For Bi2TeSe2, the band gap is 0.25 eV. CuTlTe2's band gap is 0.9 eV. Ta4Pd3Te16 is a metallic conductor, and has no band gap. The band gap of indium(II) telluride (0.22 eV) is narrower than that of tellurium dioxide (TeO2) (3.8 eV). For Hg3Te2Cl2, E_g = 2.63 eV.